For AgBiSeO, the band gap is around 0.95 eV.

BaFMgBi is a semiconductor with a band gap of 0.9 eV.

For Bi2Te1.584S1.416, Eg = 0.2 eV.

The conduction band of GdV2BiO8 lies 2.6 eV above its valence band.

For BiPd2, the band gap is zero.

The band gap in PbBi4Te7 amounts to 0.2 eV.